compound, source, value [degC]
"TlF (P4/nmm): Temperature above which TlF is tetragonal (orthorhombic TlF II to tetragonal TlF I transition) at a pressure of 8.3 kbar; pressure lowers it from 81 degC at ambient pressure, favouring the slightly denser tetragonal phase", lab-measured, 59
"MoO3 (Pnma): Temperature above which the metastable P21/m phase MoO3-II converts rapidly back to the stable Pnma alpha-MoO3 (a kinetic threshold, not an equilibrium transition; it shows that P21/m is the less stable phase at ambient pressure)", lab-measured, 200
"LiTaO3 (R3c, polycrystal): Ferroelectric Curie temperature of Mg-doped LiTaO3 of nominal composition Li0.79Mg0.16Ta0.98O3 (Mg mostly replacing Li, with cation vacancies); higher than the roughly 660 °C quoted for undoped stoichiometric LiTaO3", lab-measured, 695
"ZrSi (Cmcm, polycrystal): Temperature of the polymorphic transition of ZrSi between the FeB-type Pnma form (alpha, stable below) and the CrB-type Cmcm form (beta, stable above); Pnma to Cmcm is endothermic on heating, so Pnma has the lower enthalpy", lab-measured, 1550
"CuAu (P4/mmm, polycrystal): Chemical ordering temperature (disordered fcc to tetragonal L1_0) of near-equiatomic AuCu with 5.6 at.% Ag, mostly in place of Cu (Au 51.1, Cu 43.3, Ag 5.6 at.%; about 11% of the Cu replaced): the temperature below which L1_0 order starts to form on continuous cooling, so an onset and not an equilibrium value", lab-measured, 360
"CdCu2GeSe4 (I-42m): Temperature above which Cu/Cd-ordered tetragonal stannite Cu2CdGeSe4 gives way to the orthorhombic Pmn21 form, reported to have one site shared at random by Cu and Cd. The transition is reconstructive (zinc-blende-type to wurtzite-type), not a pure order-disorder transition on the stannite lattice", lab-measured, 605
"LaNbO4 (C2/c, polycrystal, 99% dense): Temperature of the transition from monoclinic fergusonite to tetragonal scheelite in LaNbO4 with 5% of Nb replaced by As (undoped: 495 degC)", lab-measured, 433
"TiPd (Pmma): Austenite finish temperature (orthorhombic B19 to cubic B2, on heating) of TiPd with 6% of the Ti replaced by Zr (3 at% Zr), lowered from 587 degC in undoped TiPd", lab-measured, 533
"GeTe (R3m, powder): Temperature (±10 °C) of the polar rhombohedral to cubic rock-salt transition with 50% of Ge replaced by Sn, down from about 400 °C in undoped GeTe", lab-measured, 130
"TaRu (P4/mmm): Approximate drop (positive = lower) in the tetragonal-to-monoclinic martensitic transition temperature when half the Ta of TaRu is replaced by Nb (x = 0.5), relative to the end members TaRu and NbRu; a temperature difference", lab-measured, 200
"MnAlCu2 (Fm-3m, polycrystal): Chemical order-disorder temperature between the L21 (Heusler) and B2 orders in Cu2MnAl with 20% of the Mn replaced by Cu (20 at.% Mn, 25 at.% Al); 644 degC in the stoichiometric alloy", lab-measured, 635
"KBiS2 (R-3m, powder): Approximate K/Bi order-disorder temperature of KBiS2 on heating: the layered cation order (R-3m, stable at low temperature) gives way to disordered rock salt (Fm-3m), with an endothermic peak", lab-measured, 480
"Hf (P63/mmc): Approximate temperature of the hcp (alpha) to bcc (beta) transition in Hf with 70-80 at.% of its atoms replaced by Ti, lowered from about 1740 degC in pure Hf", lab-measured, 800
"LaNbO4 (C2/c): Temperature of the second-order transition from monoclinic fergusonite to tetragonal scheelite on heating undoped LaNbO4 (0% As, the reference for As substitution on Nb)", lab-measured, 495
"LaGaO3 (Pnma): Temperature of the first-order structural (orthorhombic to rhombohedral) transition with 1% of La replaced by Sr, against 150 degC in undoped LaGaO3", lab-measured, 126
"LaTaO4 (P21/c): Temperature of the transition from the nonpolar monoclinic P21/c phase to the polar orthorhombic Cmc21 phase with all La replaced by Ce (isostructural end member CeTaO4, not a partly doped sample); it is higher than the 175 degC quoted for pure LaTaO4", lab-measured, 818
"LaGaO3 (R-3c, powder): Approximate temperature above which the orthorhombic (Imma) phase becomes rhombohedral (R-3c) with 10% of La replaced by Sr, compensated by oxygen vacancies (La0.9Sr0.1GaO2.95)", lab-measured, 170
"B2Mo (P6/mmm, powder): Annealing temperature above which ball-milled hexagonal (AlB2-type) MoB2 with 20% of its Mo replaced by Cr partly transforms to the rhombohedral phase. Cr raises it from 1000 degC in Cr-free MoB2, and with 40% Cr or more the powder stays hexagonal up to 1400 degC. It is an onset seen on annealing, not an equilibrium transition temperature", lab-measured, 1300
"GeTe (R3m, powder): Temperature (±10 °C) of the polar rhombohedral to cubic rock-salt transition with 25% of Ge replaced by Sn, down from about 400 °C in undoped GeTe", lab-measured, 230
"Pd (Fm-3m): Critical temperature (top) of the solid-state miscibility gap in bulk fcc Pd-Ir, below which concentrated alloys separate into Pd-rich and Ir-rich fcc phases. It belongs to the whole binary system, not the dilute limit, and shows that Ir mixes unfavourably with Pd", lab-measured, 1476
"BaTiO3 (Amm2, polycrystal, 97.1% dense): Temperature of the transition between the ferroelectric orthorhombic (Amm2) and ferroelectric tetragonal phases, the upper limit of the orthorhombic phase, in BaTiO3 ceramic with 5 at.% Ce3+ on the Ba site (Ba0.95Ce0.05Ti0.9875O3, compensated by Ti vacancies); lowered from 25 degC at 0.5 at.% Ce", lab-measured, -44
"TiPt (Pmma): Martensite start temperature (cubic B2 to orthorhombic B19, on cooling) of TiPt with 10% of the Pt replaced by Co (Ti50Pt45Co5), down from 989 degC in undoped TiPt", lab-measured, 913
"FePt (P4/mmm, film): Ferromagnetic Curie temperature of L1_0 Fe45Ni15Pt40 (15 at.% Ni, replacing Fe in Fe60Pt40); it falls to this value as the Ni content rises", lab-measured, 320
"FeSi2 (P4/mmm, polycrystal): Lowest annealing temperature at which Al-alloyed tetragonal alpha-FeSi2 was still stable (it is gone at 720 C); Al lowers its eutectoid decomposition from 937 C in the Al-free binary", lab-measured, 750